Table 2. Energy gap of some solids
Material	Eg (eV)
sodium bismuthate(V)	2.6
GdPdBi	0.08
bismuth tellurochloride	0.7
Sr3.00N0.97O0.050Bi1.060	0.89
Cs₃Bi₂I₆Cl₃	2.07
Mn(BiTe₂)₂	0.17